PdSSe
Band gap: 0.65 eV

Pd₂Se
Band gap: 0 eV

Pd₅P₂
Band gap: 0 eV

Pd₃B
Band gap: 0 eV

PdP₂
Band gap: 0.65 eV

ErPdSb
Band gap: 0.28 eV

P₂Pd₃S₈
Band gap: 2.12 eV

YbPd₂Si₂
Band gap: 0 eV

Pd₂Si
Band gap: 0 eV

PdS
Band gap: 1.6 eV